Another example is K3WO3F3, with a bandgap of 4.3 eV. NaBi(WO4)2 possesses a bandgap of 3.47 eV.